Al2SiO5 possesses a gap of 9.4 eV.

SrSi6N8 is a wide-gap material with a gap of 3.6 eV.

The gap of Er2Al3Si2 is 0 eV, as it is metallic.

Ta2Si has a gap of 0 eV. It is a metal.